Table 8. Forbidden gap of some solids
Material	Eg (eV)
Na₂Ga₂GeS₆	3.29
Zn₃In₂S₆	2.81
Ba₃S(GeOS₃)	3.63
platinous sulfide	0.64
RuS1.96	1.38
SrCdSiS₄	3.61
hafnium(IV) sulfide	1.96
boron monosulfide	3.1
Hg₃S₂Cl₂	2.56
SrEr₂S₄	3.54